formula & method & unit cell \\
\hline
La3Al (Pm-3m, 40 K) & experiment & a = 5.049 Å \\
SnSe0.985Cl0.015 (Pnma) & experiment & a = 11.558 Å, b = 4.203 Å, c = 4.369 Å \\
Co2.9Fe1.1N (Pm-3m, film, 25 nm, in the basal plane) & experiment & a = 3.737 Å \\
CsMnC3S3N3 (P21/c, 2 K) & experiment & 21.58 Å³ per atom \\
CH4O2N5 (P21/c, 100 K) & experiment & 8.52 Å³ per atom \\
KB6S4Cl6O8 (P21/c, 163 K) & experiment & 19.31 Å³ per atom \\
CeNi5 (P6/mmm) & experiment & a = 4.86 Å, c = 3.996 Å, 13.62 Å³ per atom \\
Rb2Se3 (Cmc21) & experiment & a = 7.856 Å, b = 10.858 Å, c = 7.977 Å, 34.02 Å³ per atom \\
Na2NbF6 (P42/mnm) & experiment & a = 5.042 Å, c = 10.277 Å, 14.51 Å³ per atom \\
Nb3Sn (Pm-3n) & experiment & a = 5.273 Å, 18.33 Å³ per atom \\
Ca2CdAs2 (Cm) & experiment & a = 21.515 Å, b = 4.301 Å, c = 14.376 Å \\
La1.2Y0.8Zr2O7 (Fd-3m) & experiment & a = 10.671 Å \\
AgTe4Au (P2/c) & experiment & 27.81 Å³ per atom \\
Na2Sm2Ti3O10 (I4/mmm, powder) & experiment & a = 3.803 Å, c = 28.234 Å \\
K2HgH4PtC6N6O2 (P21/c) & experiment & 16.22 Å³ per atom \\
ScPdGe (P-62m, powder) & experiment & a = 6.708 Å \\
AsCl3 (P212121, 221 K) & experiment & b = 9.475 Å \\
C8H5F (P21, 90 K) & experiment & 10.96 Å³ per atom \\
ErNiAl (P-62m, 296 K) & experiment & a = 6.969 Å, c = 3.801 Å \\
YbCl2 (Pbca) & experiment & a = 6.7 Å, b = 13.18 Å, c = 6.96 Å, 25.61 Å³ per atom \\
Na3In2Au (Fd-3m, 293 K) & experiment & a = 13.534 Å, 25.82 Å³ per atom \\
In2Mn2O7 (Fd-3m, powder, cubic pyrochlore, 300 K) & experiment & a = 9.711 Å \\
BaAu2 (P6/mmm) & experiment & a = 4.804 Å, c = 4.119 Å \\
ZnO (F-43m) & experiment & a = 4.629 Å, 12.40 Å³ per atom \\